Table 5. Band gap of some solids
Material	E_g (eV)
LaIr5	0
LaMg	0
LaFS0.81Se0.19	2.53
LaRh3Si2	0
LaPb3	0
La3AsS5Br2	2.83